europium monosulfide (EuS)
Forbidden gap: 1.65 eV

K2Hg3Ge2S8
Forbidden gap: 2.7 eV

La4InSbS9
Forbidden gap: 2.07 eV

stannic sulfide
Forbidden gap: 2.2 eV

calcium indium sulfide
Forbidden gap: 1.98 eV

hexaindium heptasulfide
Forbidden gap: 0.64 eV